| Crystal | Energy gap (eV) |
|---|---|
| Y3Pd | 0 |
| KYGeS4 | 3.15 |
| YCr6Ge6 | 0 |
| Y2C2Br2 | 0 |
| Cu3YS3 | 1.78 |
| yttrium nickel manganite | 1.68 |